| Compound | Energy gap (eV) |
|---|---|
| Ti3Ir | 0 |
| Gd2TiZnO6 | 3.8 |